The forbidden gap is 3.2 eV for Sr₃Ti₂O₇ and 2.7 eV for Sr₂CaMoO₆.